copper(II) tetracyanonickelate
Band gap: 2.7 eV

KC3
Band gap: 0 eV

silver carbonate
Band gap: 2.5 eV

ytterbium nickel borocarbide (YbNi2B2C)
Band gap: 0 eV